Table 4. Bandgap of some solids
Material	$E_g$ (eV)
NaInS1.5Se0.5	2.89
Ca5In2Sb6	0.64
Al0.25Ga0.25In0.5P	2.25
In4Te3	0.48
In2Mo15Se19	0
Ga1.4In0.6O3	3.98
Hg3In2Te6	0.72
LaInPt	0
Zn2In2O5	2.9
Ga0.6In0.4As	0.9